Tin(II) sulfide (SnS) is characterized by a band gap of approximately 1.08 eV.

CuBiSCl2 exhibits a band gap of 1.44 eV.

Eg(AsSBr) = 2.5 eV.

Another example is lead hexathiohypodiphosphate, with a band gap of 2.57 eV.